Na2ZnGe2S6 has a 3.25 eV band gap.

Ba3Ir4Ge16 is a metallic conductor, and has no band gap.

$E_g$(Sr1.3Pb0.7GeSe4) = 1.65 eV.

The conduction band of Pb2Ge(SeO3)4 lies around 4.1 eV above its valence band.